Some typical values of the energy gap are 3.81 eV for strontium selenide (SrSe), 3.83 eV for Sr₂GaSbO₆, 0.93 eV for SrGa₂Te₄, 3.3 eV for SrCu₂O₂, 2.4 eV for calcium tantalum oxynitride, 2.0 eV for lanthanum tantalum oxynitride (LaTaON₂), 4.0 eV for sodium tantalate (NaTaO₃), 3.8 eV for RbWTaO₆, 2.4 eV for TaON (P21/c) and 0 eV for TaGe0.5Si1.5.